Table 4. Band gap of some solids
Material	E_g (eV)
Ba2YNbO6	3.8
BaGe2	1.0
Ag2BaGeSe4	1.57
Ba3In2Cu2S2O5	1.77
Ag2BaSnSe4	1.42
BaSi2	1.3